UCoAl is a metallic conductor, and has no forbidden gap.

UPd2Si2 is metallic, so its forbidden gap is 0 eV.

MnU6 is a metal, with no forbidden gap.

Pd2SnU2 is metallic, so its forbidden gap is 0 eV.

UB2 is a metallic conductor, and has no forbidden gap.

For UPt4Au, the forbidden gap is zero.